CsAgCl₂ is a wide-gap material with a forbidden gap of about 4.17 eV.

AgTlTe₂ exhibits a forbidden gap of 0.6 eV.